Rb2HC3N3O3 has a band gap of 4.96 eV.

C6Li is a metal (E_g = 0 eV).

C6H6 (E_g = 8.0 eV) is an insulator.

How wide is the band gap in KSrCO3F? It's around 6.36 eV.

How wide is the band gap in B4C? It's around 2.09 eV.

C4H10N2O4 is characterized by a band gap of around 5.1 eV.